composition & method & unit cell \\
\hline
C5H3BF2N2 (C2/m, 150 K) & experiment & 10.73 Å³ per atom \\
Ca2.05Pb2.9Sr0.1As2.75P0.05O11.6Cl1.05 (P63/m) & experiment & a = 10.14 Å, c = 7.185 Å \\